composition	value (lab-measured) [Ba fraction x on the Sr site]
SrFeO3 (Pm-3m): Ba fraction x (approximate) in cubic Sr1-xBaxFeO3 at which the helical spin order changes from G-type (Sr-rich side) to A-type (Ba-rich side)	0.85